Laboratory data

SiC (P63mc, 4H, along c) | experimental | electron mass 0.33 m_e